SrP2 is characterized by a bandgap of 1.3 eV. Going from SrNdCuS3 to Li2SrGeS4, the bandgap rises from 1.94 eV to 3.75 eV. SrFe4As12 has no bandgap: it is a metal.